It takes 2.72 eV to lift an electron across the band gap of CdSnSBr2.

For BaBrF, E_g = 8.3 eV.

Take the band gap of KBiSe2 (alloy) to be approximately 0.84 eV.

The accepted value for the band gap of Cs3Sb0.26Bi1.74Cl9 is 2.95 eV.

DyBi is a metallic conductor, and has no band gap.

CuBiS2 possesses a band gap of approximately 1.65 eV.

Bi2Ir has a band gap of 0 eV. It is a metal.

The valence and conduction bands of Bi2MoO6 are separated by 2.7 eV.

RbBiS2 possesses a band gap of about 1.36 eV.

How wide is the band gap in BiI? It's 0.14 eV.